Ir0.9Cu0.1O2 (P42/mnm) | experimental | unit cell a = 4.505 Å, c = 3.149 Å
YCuSeO (P4/nmm) | experimental | unit cell a = 3.881 Å, c = 8.743 Å
SmI3 (R-3, powder) | experimental | unit cell c = 20.8 Å
LuFe4Cu3O12 (Pn-3, 100 K) | experimental | unit cell a = 7.286 Å, 9.67 Å³ per atom
C9H6O2S2 (P-1, 170 K) | experimental | unit cell 11.15 Å³ per atom
VH6C2SeNO5 (P21/c, 100 K) | experimental | unit cell 9.34 Å³ per atom
PuGa5Co (P4/mmm) | experimental | unit cell c = 6.786 Å
AlPO4 (C2) | experimental | unit cell 15.72 Å³ per atom
CaInAu (Pnma) | experimental | unit cell a = 7.382 Å, b = 4.594 Å, c = 8.394 Å, 23.72 Å³ per atom
UAsS (P4/nmm, powder) | experimental | unit cell a = 3.884 Å, c = 8.176 Å
NaScB2O5 (P21/c, 293 K) | experimental | unit cell 11.06 Å³ per atom
FeSnF6 (R-3, powder) | experimental | unit cell c = 14.06 Å
SnS1.2Se0.8 (P-3m1, CdI2-type layered) | experimental | unit cell c = 6.01 Å
LuMnO3 (P63cm, powder, 300 K) | experimental | unit cell a = 6.046 Å, c = 11.367 Å
CaCrO3 (Pnma, powder, 295 K) | experimental | unit cell c = 5.289 Å
Hg2SiTe4 (I-4, powder, 293 K) | experimental | unit cell a = 6.047 Å, c = 12.012 Å
Sr3B6O11F2 (P21, 293 K) | experimental | unit cell 11.08 Å³ per atom
C8H4FeO5 (C2/c) | experimental | unit cell 12.49 Å³ per atom
Zr0.5Hf0.5B2 (P6/mmm) | experimental | unit cell a = 3.155 Å, c = 3.497 Å
Pr2MoC2 (P42/mnm) | experimental | unit cell a = 5.813 Å, c = 10.325 Å, 17.44 Å³ per atom
TiBr3 (P-1) | experimental | unit cell a = 6.424 Å, b = 6.438 Å, c = 7.236 Å
AuC5S4Cl4 (C2/m) | experimental | unit cell 24.26 Å³ per atom
C5H5O3N2F3 (P21/c, 113 K) | experimental | unit cell 10.21 Å³ per atom
BaSnH6O6 (P21/c, 293 K) | experimental | unit cell 10.34 Å³ per atom
TiFe2Sn (Fm-3m) | experimental | unit cell a = 6.074 Å, 14.01 Å³ per atom
K2ZnC4N4 (Fd-3m) | experimental | unit cell a = 12.54 Å, 22.41 Å³ per atom
NiPS3 (C2/m) | experimental | unit cell a = 5.81 Å
FeSiO3 (Pbca, powder, 293 K) | experimental | unit cell b = 18.392 Å
VF5 (Pnma) | experimental | unit cell a = 7.53 Å, b = 5.4 Å, c = 16.72 Å, 14.16 Å³ per atom
Sc3AlN (Pm-3m, film) | experimental | unit cell a = 4.4 Å
Zr2Fe0.8Cu0.2 (I4/mcm) | experimental | unit cell a = 6.467 Å, c = 5.5 Å
LuBPd3 (Pm-3m) | experimental | unit cell a = 4.09 Å, 13.68 Å³ per atom